Measured properties

| formula | unit cell, experimental |
|---|---|
| C16H12O2S9 (P-1, 150 K) | a = 6.56 Å, b = 9.96 Å, c = 16.13 Å |
| GdCoIn5 (P4/mmm) | a = 4.57 Å |
| Nd3IrO7 (Cmcm) | a = 10.9 Å, b = 7.45 Å, c = 7.49 Å, 13.8 Å³ per atom |
| C21H19P (P1, 200 K) | 9.9 Å³ per atom |
| Pb2WO5 (C2/c, 297 K) | a = 14.1 Å, b = 5.86 Å, c = 12.69 Å |
| Ba3BAsO3 (P63/mmc) | a = 5.53 Å, c = 13.61 Å, 22.5 Å³ per atom |
| NbPd3 (I4/mmm) | a = 3.87 Å, c = 7.96 Å, 14.9 Å³ per atom |
| C3H10N3Cl (Fddd, 100 K) | a = 6.76 Å, b = 15.73 Å, c = 23.36 Å, 9.1 Å³ per atom |
| Ba2ScOsO6 (Fm-3m, powder, 295 K) | a = 8.15 Å |
| NdSF (P4/nmm) | a = 3.93 Å, c = 6.91 Å, 17.8 Å³ per atom |
| Na2TiZn2GeO7 (Pbca) | a = 5.22 Å, b = 20.45 Å, c = 11.84 Å, 12.2 Å³ per atom |
| Cs3Na(MoO4)2 (P-3m1, powder, 295 K) | a = 6.34 Å, c = 8.22 Å |